Table 8. Band gap of some solids
Material	Eg (eV)
Li4SnS4	3.54
Tm2S3	2.43
ZrSiS	0
KCu3S2	1.46
Cu2PbSiS4	1.69
BaHf0.64Zr0.36S3	1.96
Ir6In32S21	1.48
Na6Pb3(PS4)4	2.7
La(OH)SO4	5.18
Cu2PbGeS4	1.55